Values from experiment

composition & method & unit cell \\
\hline
ZnAl2O4 (Fd-3m, polycrystal) & experiment & a = 8.08 Å \\
C16H16HgN2O8S2 (P-1, 293 K) & experiment & 10.7 Å³ per atom \\
NaNb2PO8 (P21) & experiment & 13.3 Å³ per atom \\
PbI2 (R-3m) & experiment & a = 4.56 Å, c = 20.94 Å, 41.8 Å³ per atom \\